Laboratory data

Q: What unit cell has been measured for Eu3In15Co2 (P4/mbm, 293 K)?
A: a = 14.789 Å, c = 4.394 Å, 24.03 Å³ per atom.

Q: What unit cell has been measured for C12H12Cl4N2O2U (P-1, 298 K)?
A: 12.92 Å³ per atom.